Some typical values of the band gap are 2.2 eV for LuRhO3, 2.3 eV for NaFe(WO4)2, 2.95 eV for Na2Te3Mo3O16, 5.33 eV for Zn2BHO4, 2.0 eV for BiO2, 0.33 eV for Tb4Ti(SeO)4, 3.34 eV for Pb2TiOF(SeO3)2Cl, 2.39 eV for Pb2V2Se2O11, 4.95 eV for SmNbO4 and 4.2 eV for Ba2ScSbO6.